CeNiIn₄ is a metal, with no band gap. Ce₃In is a metal, with no band gap. Zn0.97Cd0.03Se is a semiconductor with a band gap of around 2.66 eV. Another example is Cs₂Cd₃Te₄, with a band gap of 2.45 eV.